- Er (P63/mmc, film, 200 nm): Temperature below which a 200 nm (0001)-textured Er film on Nb/sapphire is ferromagnetic (c-axis cone, finite remanence); bulk Er orders this way at about 18 K, and the phase is suppressed in films of 50 nm and thinner: value (experimental) 20 K
- Fe2O3 (R-3c, film, 3 nm): Morin temperature (antiferromagnetic spin reorientation, spins along c below it and in the basal plane above it) of a roughly 3 nm hematite (0001) film under compressive biaxial in-plane strain from a Cr2O3 buffer whose in-plane lattice constant is 1.6% smaller. Compression raises it to about 360 K from 263 K in the unstrained bulk, and it falls again as thicker films relax: value (experimental) 360 K